When TiN (Fm-3m, powder) is measured, the unit cell is a = 4.235 Å.
When AlTlF4 (C2/c, powder) is measured, the unit cell is c = 5.101 Å.
Researchers measured SrAl2Si2 (P-3m1, powder, trigonal CaAl2Si2-type) and found that its unit cell is a = 4.19 Å, c = 7.429 Å.
Researchers measured CoCrNi (Fm-3m, FCC solid solution) and found that its unit cell is a = 3.568 Å.
Researchers measured Sb2Os (Pnnm, 298 K) and found that its unit cell is a = 5.938 Å, b = 6.696 Å, c = 3.204 Å, 21.24 Å³ per atom.
Researchers measured Al2O3 (R-3c, alpha-Al2O3 (corundum), (hexagonal setting, 298 K) and found that its unit cell is c = 13 Å.
Researchers measured TaSe2 (P63/mmc) and found that its unit cell is a = 3.43 Å, c = 12.71 Å, 21.58 Å³ per atom.
Researchers measured CaAlCuSi2O9 (C2/m) and found that its unit cell is 12.24 Å³ per atom.
Researchers measured Cs3NpCl4O2 (C2/c) and found that its unit cell is 32.08 Å³ per atom.
Researchers measured C12H14Cl4N4O2Pt (P-1, 173 K) and found that its unit cell is a = 6.889 Å, b = 7.707 Å, c = 8.203 Å.
Researchers measured Cu2GeS2.4Se0.6 (Cc) and found that its unit cell is a = 6.497 Å, b = 11.402 Å, c = 6.486 Å.
When Nb4AlC3 (P63/mmc, powder) is measured, the unit cell is a = 3.13 Å, c = 24.121 Å.
When Ni2SiO4 (Pnma, 295 K) is measured, the unit cell is c = 4.73 Å.
When UMnO4 (Imma) is measured, the unit cell is a = 6.645 Å, b = 6.983 Å, c = 6.749 Å.
Researchers measured ZnC6O4N18H18Cl2 (P3, 296 K) and found that its unit cell is a = 9.454 Å, c = 6.147 Å, 9.71 Å³ per atom.
Researchers measured RbCd4As3 (R-3m, 200 K) and found that its unit cell is a = 4.475 Å, c = 36.946 Å, 26.70 Å³ per atom.